Consider CdFe2O4, which has a band gap of approximately 2.3 eV.

The accepted value for the band gap of Cd2BiVO6 is around 2.78 eV.